| Compound | Band gap (eV) |
|---|---|
| Gd1.05Sc0.95Se3 | 1.2 |
| Gd3Ga5O12 | 5.7 |
| GdCrO3 | 3.21 |
| GdNbO4 | 4.93 |
| GeO2 (rutile) | 4.68 |
| LaGe2 | 0 |